Experiments find that FeB4O7 (Cmcm) has a unit cell of a = 10.883 Å. Experiment gives H6C5O2F6 (P1, 283 K) a unit cell of 10.01 Å³ per atom. Experiment gives In0.982Pd0.828Au0.19 (Pm-3m) a unit cell of a = 3.252 Å. Experiment gives Pb0.97Sn0.03Se (Fm-3m) a unit cell of a = 6.124 Å. Experiment gives Au2Pb (Pbcn, powder, orthorhombic distorted Laves phase, Pbcn setting, 6.76 K) a unit cell of a = 7.904 Å, b = 5.579 Å, c = 11.191 Å. Experiments find that CsO1.87 (I4/mmm, 17 K) has a unit cell of a = 4.391 Å, c = 7.216 Å. Experiments find that LiSb3O8 (P21/c) has a unit cell of 11.20 Å³ per atom. Experiment gives LaCo8P5 (Pmmn) a unit cell of a = 3.596 Å, b = 10.501 Å, c = 9.342 Å, 12.60 Å³ per atom. Experiments find that CeAgAs2 (Pbcm, orthorhombic ordered variant of HfCuSi2 type, Pmca setting) has a unit cell of b = 5.77 Å, c = 21.007 Å. Experiments find that MgO (Fm-3m) has a unit cell of a = 4.212 Å, 9.34 Å³ per atom. Experiments find that Gd2Mo3O12 (C2/c, 300 K) has a unit cell of 13.74 Å³ per atom. Experiments find that TbAl2Pd5 (I4/mmm, polycrystal) has a unit cell of a = 4.103 Å, c = 14.766 Å. Experiments find that Rb3Li2GaMo4O16 (I-42d, 296 K) has a unit cell of a = 11.864 Å, c = 11.893 Å, 16.09 Å³ per atom. Experiments find that YbOBr (P4/nmm, powder) has a unit cell of c = 8.309 Å. Experiment gives C9H5ClN2O2 (P-1, 293 K) a unit cell of 10.88 Å³ per atom. Experiments find that Fe3P (I-4, 295 K) has a unit cell of a = 9.102 Å, c = 4.459 Å. Experiment gives ZrI4O12 (P4/n) a unit cell of a = 8.38 Å, c = 7.49 Å, 15.47 Å³ per atom. Experiments find that Sc5Co2In4 (Pbam, 296 K) has a unit cell of a = 17.34 Å, b = 7.594 Å, c = 3.313 Å. Experiment gives Th2Pd (I4/mcm) a unit cell of a = 7.313 Å, c = 5.942 Å, 26.48 Å³ per atom. Experiment gives CrPS4 (C2, monoclinic layered) a unit cell of a = 10.871 Å, b = 7.254 Å, c = 6.14 Å. Experiment gives Eu4I6O (P63mc, 293 K) a unit cell of c = 8.034 Å. Experiment gives Na2Zn3GeAs4 (P-3m1, 173 K) a unit cell of a = 4.095 Å, c = 7.446 Å. Experiment gives BiSeI (Pnma) a unit cell of a = 8.707 Å, b = 4.22 Å, c = 10.584 Å. Experiment gives Ag4GeO4 (P-1) a unit cell of 14.52 Å³ per atom.